The band gap is 2.11 eV for Cs3(Sb0.43Bi0.57)2Br9, 0 eV for Y2C2Br2, 2.26 eV for CsSnCl1.5Br1.5, 1.88 eV for BiSBr, 3.62 eV for RbPb2Cl2Br3, 0.22 eV for BiBr, 7.5 eV for NaBr, 2.19 eV for Rb2TeBr6, 7.6 eV for LiBr and 3.53 eV for Cs2AgBr2I.